CuInSe2
Band-gap energy: 1.02 eV

Ba3Sn0.87Bi2.13Se8
Band-gap energy: 0.79 eV

Cu2GeS2.4Se0.6
Band-gap energy: 1.57 eV

Cu3NbS3.4Se0.6
Band-gap energy: 2.44 eV